For cesium antimony bromide (Cs3Sb2Br9), the band gap is 2.36 eV.

Consider tetracesium lead hexabromide (Cs4PbBr6), which has a band gap of 3.9 eV.

Chromium(III) bromide is a semiconductor whose band gap is 1.48 eV.

CsPbBr1.2Cl1.8 (Eg = 2.65 eV) is a semiconductor.

Mercury(II) bromide (HgBr2) has a band gap of 3.6 eV.

CLYB has a band gap of about 5.7 eV.